Experimental results

InP (F-43m) | lab-measured | unit cell a = 5.87 Å, 25.3 Å³ per atom
HgCN2 (P21/c) | lab-measured | unit cell a = 5.55 Å
BiFeO3 (R3c, rhombohedrally distorted perovskite, hexagonal setting) | lab-measured | unit cell a = 5.58 Å, c = 13.87 Å
C9H6LuO7 (P-1, 295 K) | lab-measured | unit cell 10.7 Å³ per atom
BiOBr0.625I0.375 (P4/nmm) | lab-measured | unit cell a = 3.95 Å, c = 8.69 Å
C6H4BCl3N2Se (C2/m) | lab-measured | unit cell a = 15.3 Å, b = 7.26 Å, c = 10.04 Å
Rb2GaSb2 (Pnma) | lab-measured | unit cell a = 15.41 Å, b = 10.78 Å, c = 9.3 Å, 38.6 Å³ per atom
Cr3PtN (Pm-3m) | lab-measured | unit cell a = 3.88 Å
Mn3AgN (Pm-3m) | lab-measured | unit cell a = 4.02 Å, 13.0 Å³ per atom
BaCu2SiSe4 (P3221, 296 K) | lab-measured | unit cell c = 16.08 Å
PtSn4 (Ccce, orthorhombic PtSn4 type, Ccca setting, 300 K) | lab-measured | unit cell a = 6.42 Å, b = 11.36 Å, c = 6.38 Å
Sr3Sn0.96Bi2.04Se8 (Pnma, orthorhombic Sr3GeSb2Se8-type, Pnma setting, 273 K) | lab-measured | unit cell a = 12.97 Å, b = 4.24 Å, c = 29.09 Å
Na3Cu2SbO6 (C2/m) | lab-measured | unit cell a = 5.68 Å, b = 8.87 Å, c = 5.84 Å
MgSO4 (Pnma, 293 K) | lab-measured | unit cell a = 8.58 Å, b = 6.7 Å, c = 4.74 Å, 11.4 Å³ per atom
NdGd (R-3m, 9-layer polytype) | lab-measured | unit cell a = 3.66 Å
TiFe (Pm-3m) | lab-measured | unit cell a = 2.98 Å
Y2Zn17 (R-3m) | lab-measured | unit cell a = 8.97 Å, c = 13.14 Å
Rb2KMoF6 (Fm-3m, powder) | lab-measured | unit cell a = 8.91 Å
BaCdVO(PO4)2 (Pca21, orthorhombic low-temperature phase, Pca21 setting, 120 K) | lab-measured | unit cell a = 8.86 Å, b = 8.89 Å, c = 18.86 Å
La0.952Gd0.048VO4 (I41/amd, nanostructure) | lab-measured | unit cell a = 7.41 Å, c = 6.51 Å
C6H15O7N3 (P21, 98 K) | lab-measured | unit cell 8.6 Å³ per atom
K0.95Na0.95Li0.1Nb2O6 (Pm, 280 K) | lab-measured | unit cell a = 4.01 Å, b = 3.94 Å, c = 3.99 Å
CaNdAlO4 (I4/mmm) | lab-measured | unit cell c = 12.12 Å
CdS (P63mc, powder, 298 K) | lab-measured | unit cell a = 4.14 Å, c = 6.71 Å